Values from experiment

In the laboratory, TiIr (P4/mmm) shows a unit cell of a = 2.948 Å, c = 3.499 Å, 15.21 Å³ per atom.
According to lab measurements, SrMn2Ge2 (I4/mmm) has a unit cell of a = 4.3 Å, c = 10.91 Å.
In the laboratory, HfVGe (I4/mmm, powder) shows a unit cell of a = 3.725 Å, c = 14.346 Å.
According to lab measurements, Lu9.89PdCd3.11 (P63/mmc) has a unit cell of a = 9.452 Å.
In the laboratory, NaMo6Br13 (P-1) shows a unit cell of 27.45 Å³ per atom.
According to lab measurements, PbZrO3 (Pbam, powder, 10 K) has a unit cell of a = 5.878 Å, b = 11.784 Å, c = 8.197 Å.
According to lab measurements, Gd3Ni2 (C2/m, powder) has a unit cell of a = 13.419 Å, b = 3.72 Å, c = 9.64 Å.
According to lab measurements, Pb0.94Sr0.06Zr0.55Ti0.45O3 (Cm, monoclinic perovskite, 300 K) has a unit cell of a = 5.767 Å, b = 5.747 Å, c = 4.087 Å.
In the laboratory, Ce3Cu4P4O2 (I4/mmm) shows a unit cell of a = 3.985 Å, c = 26.573 Å.
In the laboratory, Ba2CaOsO6 (Fm-3m) shows a unit cell of a = 8.359 Å, 14.60 Å³ per atom.
In the laboratory, YCo5 (P6/mmm) shows a unit cell of a = 4.928 Å, c = 3.992 Å.
According to lab measurements, TlNi2S2 (I4/mmm) has a unit cell of a = 3.792 Å, c = 12.77 Å, 18.36 Å³ per atom.
In the laboratory, C6H11O10N3Cl2 (P21, 115 K) shows a unit cell of 10.09 Å³ per atom.
In the laboratory, Cu3PSe4 (Pmn21) shows a unit cell of a = 7.685 Å, b = 6.656 Å, c = 6.377 Å, 20.39 Å³ per atom.
According to lab measurements, S (Fddd, 298 K) has a unit cell of a = 10.465 Å, b = 12.866 Å, c = 24.486 Å, 25.76 Å³ per atom.
According to lab measurements, Ba2CuWO6 (I4/m) has a unit cell of a = 5.564 Å, c = 8.636 Å, 13.37 Å³ per atom.
In the laboratory, Ce2BiN (P4/nmm) shows a unit cell of a = 4.755 Å, c = 9.388 Å.
According to lab measurements, Au2PbP2 (Cmcm) has a unit cell of a = 3.236 Å, b = 11.371 Å, c = 11.218 Å.
According to lab measurements, YbGeAu (Pnma) has a unit cell of a = 21.332 Å, b = 4.485 Å, c = 7.708 Å, 20.48 Å³ per atom.
According to lab measurements, RbZnSClO4 (P21/c) has a unit cell of 18.04 Å³ per atom.
According to lab measurements, NbC (Fm-3m) has a unit cell of a = 4.467 Å.
According to lab measurements, LiCa10MgSb9 (P42/mnm) has a unit cell of a = 11.866 Å, c = 17.181 Å, 28.80 Å³ per atom.
According to lab measurements, Ba2TiOF6 (Cc) has a unit cell of a = 11.446 Å, b = 9.304 Å, c = 7.252 Å.
According to lab measurements, ZnO (P63mc, ceramic, wurtzite) has a unit cell of a = 3.251 Å, c = 5.208 Å.